Q: What Poisson's ratio has been measured for Ni3ZnB2 (C2/m, ceramic)?
A: 0.29.

Task: give the experimental result for Cu7PS6 (P213, ceramic, low-temperature cubic argyrodite, 300 K).
Answer: Poisson's ratio 0.33

Q: What Poisson's ratio has been measured for Zr (P63/mmc, polycrystal, 295 K)?
A: 0.34.

Task: give the experimental result for Al2O3 (R-3c, polycrystal, 298 K).
Answer: Poisson's ratio 0.2363

Q: What Poisson's ratio has been measured for Ga (Cmce)?
A: 0.22.